The band gap is 0.1 eV for U3Bi4Ni3, 3.5 eV for SrBiClO2, 0.89 eV for Sr3BiN and 2.59 eV for Bi4MoWO12.